| Crystal | $E_g$ (eV) |
|---|---|
| BiCuSeO | 0.8 |
| LaCoAsO | 0 |
| ScCuCa0.03O2 | 3.9 |
| NaBi3O4Cl2 | 3.04 |
| V2PO5 | 0.48 |
| Lu0.5Tm0.5VO4 | 3.66 |
| Zn3V2TeO10 | 2.96 |
| MgMoO4 | 4.97 |
| Lu2Si2O7 | 7.15 |
| CsTaWO6 | 3.5 |